Pb10Ag3Sb11S28 is a semiconductor with an energy gap of around 1.39 eV. Sr2Sb2S3O2 is a semiconductor with an energy gap of 2.44 eV. The conduction band of magnesium silver antimonide (MgAgSb) lies 0.16 eV above its valence band. The valence and conduction bands of trirubidium antimonide are separated by 1.0 eV.